Measured properties

[measured] Ce0.65Zr0.35O2 (P42/nmc): unit cell = a = 3.76 Å, c = 5.33 Å